The valence and conduction bands of Li2HfTeO6 are separated by approximately 3.98 eV.

Hafnium digermanide (HfGe2) has no forbidden gap: it is a metal.

HfRe2 is a metallic conductor, and has no forbidden gap.

Eg(BaHf0.057Zr0.943S3) = 1.87 eV.

HfIrSi is metallic, so its forbidden gap is 0 eV.

The valence and conduction bands of hafnium dioxide (HfO2) are separated by 5.8 eV.